Laboratory data

- Ta2PdS6 (C2/m, nanostructure, 3 layers): band gap (experimental) 0.82 eV
- WS2 (P63/mmc): band gap (experimental) 1.38 eV
- GaTe0.5Se0.5 (C2/m, monoclinic, photoluminescence): band gap (experimental) 1.8 eV
- Sn0.997Se (Pnma, doped, orthorhombic alpha-SnSe, 300 K): band gap (experimental) 0.97 eV
- Cu2GeS1.2Se1.8 (Imm2, quantum-efficiency edge, 295 K): band gap (experimental) 1.26 eV
- Mn(SbO2)2 (P42/mbc, optical band gap): band gap (experimental) 2.65 eV
- Zn3In2S6 (P3m1, powder, diffuse reflectance): band gap (experimental) 2.74 eV
- HfS2 (P-3m1, 1T layered): band gap (experimental) 2.0 eV